Calcium titanate (CaTiO₃)'s bandgap is 3.5 eV.

YTiO₃ has a 1.0 eV bandgap.

Ni0.3333TiS2 has a bandgap of 0 eV. It is a metal.

The bandgap of Ti₂InC is 0 eV, as it is metallic.

Eg(Ti0.875V0.125O2) = 2.59 eV.

Lanthanum titanium trioxide (Eg = 0.2 eV) is a narrow-gap material.